Measured properties

## Si (Fd-3m, 295 K): piezoresistance coefficient π44 (off-diagonal resistivity, as a fraction of the unstressed resistivity, per unit of shear stress in the cube axes, tension being positive) of p-type silicon with 1e17 acceptors per cm3, at room temperature
Lab-measured results
value: 1190 1/TPa

## AgC4N3 (Ima2, powder): Linear compressibility along a (in the layers; Ima2, a about 8.0 A), -dln(a)/dp, under hydrostatic pressure from 0 to 0.615 GPa; negative means that a lengthens as pressure rises (uncertainty 0.6)
Lab-measured results
value: -3.5 1/TPa